Band gap
- PbSb2S4: 1.13 eV
- Pb0.97Ge0.03Se: 0.25 eV
- CsPbCO3F: 4.15 eV
- Pb3Zr5: 0 eV
- Pb0.8Sn0.2Te: 0.2 eV
- KPb2Cl5: 4.79 eV